Ta2Al is a metallic conductor, and has no energy gap.

With an energy gap of 4.66 eV, Ba2ScTaO6 is a wide-gap material.

The energy gap in RbNdTa2O7 amounts to approximately 4.54 eV.

Ta2Se has no energy gap: it is a metal.

Another example is K3Ta3Si2O13, with an energy gap of around 4.1 eV.

For Li3TaO4, the energy gap is approximately 4.65 eV.